Measured properties

- Al2SiO5 (Pnnm): Zero-pressure axial modulus of andalusite's b axis (7.897 A, Pnnm) under hydrostatic pressure up to 9.8 GPa, from a Birch-Murnaghan fit to b cubed, so that the linear compressibility -dln(b)/dP is 1/(3 x this value): value (experimental) 152.2 GPa